Li0.031Ni0.969O possesses a gap of 3.84 eV.

The valence and conduction bands of LiI are separated by approximately 6.1 eV.

Another example is Cu3LiSn2O6, with a gap of about 2.2 eV.

LiVCuO4 is a semiconductor. Its gap is about 2.15 eV.

LiLaSiS4's gap is 3.71 eV.

The gap of Li2PdO3 (2.29 eV) is narrower than that of LiAlSe2 (3.6 eV).

LiSi2N3's gap is 6.4 eV.

How wide is the gap in Li2HfTeO6? It's approximately 3.98 eV.

Li3N has a gap of approximately 2.2 eV.